Another example is K₃Ta₂S₁₁, with a forbidden gap of about 2.21 eV. The valence and conduction bands of Ba₃GeS₅ are separated by around 3.0 eV. Mo₆I₂S₆ is a metallic conductor, and has no forbidden gap. SnS1.25Se0.75 has a forbidden gap of approximately 1.71 eV.